| Compound | Band-gap energy (eV) |
|---|---|
| cadmium antimonide | 0.45 |
| ScNiSb | 0.38 |